Band gap
- BaAu2S2: 2.49 eV
- CeAu2Si2: 0 eV
- SrAuSi3: 0 eV
- AuTl: 0 eV